Bandgap
- Ca₂Si₅N₈: 4.96 eV
- CaPtSi₃: 0 eV